Experimental results

CuGaTe2 (I-42d, roughly, by ultrasonic pulses) was studied experimentally, and its longitudinal speed of sound equals 4 km/s.
As measured, AgInTe2 (I-42d, at room temperature, by ultrasonic pulse-echo, on a polycrystal) is found to have a longitudinal speed of sound of 3.1 km/s.
Ti0.89Mo0.11 (Im-3m, beta (bcc solid solution)) was studied experimentally, and its longitudinal speed of sound equals 6 km/s.
CeO2 (Fm-3m, ceramic, cubic fluorite) was studied experimentally, and its longitudinal speed of sound equals 6.4 km/s.